Table 7. Energy gap of some solids
Material	$E_g$ (eV)
URhGa	0
Zn0.9Ga0.1N0.1O0.9	2.82
Cu0.65Ga0.615Ge0.375S2	2.36
Cs2Ga2Se5	2.08